| Crystal | Eg (eV) |
|---|---|
| GeBi4Te7 | 0.21 |
| Cs3Bi1.6Sb0.4Br9 | 2.52 |
| LaPdBi | 0.05 |
| Hg3Bi2S2Cl8 | 3.26 |
| bismuth oxybromide (BiOBr) | 2.75 |
| bismuth sulfide | 1.3 |
| CaMnBi2 | 0 |
| bismuth titanate niobate | 3.1 |
| AgPbBiSe3 | 0.48 |
| Bi2OS2 | 0.99 |